Bandgap
- Cs2AgF4: 2.2 eV
- Cs2Ga2Se5: 2.08 eV
- Cs2Hg3S4: 2.81 eV
- Cs3Bi0.4Sb1.6Br9: 2.47 eV
- Cs2SnCl4.25Br1.75: 3.77 eV
- CsIO3: 4.2 eV